For LaScO3, the band gap is approximately 6.0 eV. It takes 1.63 eV to lift an electron across the band gap of LiBiO3. The conduction band of U3F12(H2O) lies 3.8 eV above its valence band. It takes about 3.5 eV to lift an electron across the band gap of LiTa3(Bi2O7)2.